Another example is Re6Se8Cl2, with a gap of 1.58 eV. ReO3 is metallic, so its gap is 0 eV.